Er2Ti2S2O5 is characterized by a band gap of around 1.94 eV.

What is the band gap of MgDy2S4? It is 2.38 eV.

It takes approximately 0.31 eV to lift an electron across the band gap of Dy4Ti(SeO)4.

The valence and conduction bands of TlDyP2Se6 are separated by around 2.03 eV.